Ag2SrSiS4 and BaYSi4N7 have bandgaps of 2.08 and 4.9 eV, respectively. MgPtSi is a metal, with no bandgap. Cr5Si3 is a metal, with no bandgap. Cu2BaSiSe4 is known to have a bandgap of approximately 2.62 eV. What is the bandgap of triuranium silicide? It has none, as it is a metal. What is the bandgap of Ta3Si? It has none, as it is a metal. The bandgap of pentavanadium trisilicide (V5Si3) is 0 eV, as it is metallic. Going from SrZnSiSe4 to silicon dioxide, the bandgap rises from 1.93 eV to 9.0 eV.